Bandgap
- Li2Cd3(SeO3)4: 4.88 eV
- C6Li: 0 eV
- Li2HgSnSe4: 1.93 eV
- LiCu3TiSe4: 1.86 eV